{"formula": "Dy2Ni2Sn (P4/mbm)", "source": "measured", "unit cell": "a = 7.3 Å, c = 3.69 Å"}
{"formula": "Sr0.6Na0.4Bi3 (Pm-3m, doped, AuCu3 structure, 300 K)", "source": "measured", "unit cell": "a = 4.99 Å"}
{"formula": "Ce2In8Ir (P4/mmm, 298 K)", "source": "measured", "unit cell": "a = 4.67 Å, c = 12.2 Å, 24.2 Å³ per atom"}
{"formula": "Cu2CdSnSe4 (I-42m, powder, 295 K)", "source": "measured", "unit cell": "a = 5.83 Å, c = 11.39 Å"}